Band gap
- ErPdSb: 0.28 eV
- Cu₃SbSe₄: 0.31 eV